compound	unit cell (measured)
EuBr2 (P4/n)	a = 11.57 Å, c = 7.1 Å
CdAl2Se4 (I-4)	c = 10.72 Å
PdTe2 (P-3m1)	a = 4.04 Å, c = 5.13 Å
EuNiO3 (Pnma, powder, 300 K)	a = 5.47 Å, b = 7.54 Å, c = 5.29 Å
CsBF4 (Pnma)	a = 9.66 Å, b = 5.9 Å, c = 7.64 Å, 18.1 Å³ per atom
PbHfS3 (Pnma)	a = 8.99 Å, b = 3.74 Å, c = 13.92 Å
Sm2Fe15Ga2 (R-3m)	a = 8.62 Å, c = 12.54 Å
Si2NCl5 (P21/c)	27.4 Å³ per atom